Values from experiment

Na4FeO3 (Cc, 298 K) by measurement -> formation enthalpy -1206 kJ/mol
Al3V (I4/mmm, at 298 K, by calorimetry) by measurement -> formation enthalpy -111 kJ/mol
TlCuSe2 (I-42d, at 298 K, by electromotive force measurements) by measurement -> formation enthalpy -98 kJ/mol
NbB2 (P6/mmm, give or take 0.016, one of five measurements, from −0.60 to −0.85 eV, at 298 K) by measurement -> formation enthalpy -180 kJ/mol